Table 6. Band gap of some solids
Material	Eg (eV)
MnSiN2	3.5
La3Pd4Si4	0
GdRh2Si2	0
La5Si3	0